Er2Ti2S2O5
Band-gap energy: 1.94 eV

Nd2Sn2O7
Band-gap energy: 3.5 eV

Cs2Nb4O11
Band-gap energy: 3.7 eV

MgTa2O6
Band-gap energy: 4.28 eV

Y2GdSbO7
Band-gap energy: 2.44 eV

Sm4Se3O4
Band-gap energy: 1.9 eV

Cu2WO4
Band-gap energy: 1.97 eV

InOOH
Band-gap energy: 3.7 eV

SiHO0.14
Band-gap energy: 2.47 eV

Sr2MnGe2O7
Band-gap energy: 3.5 eV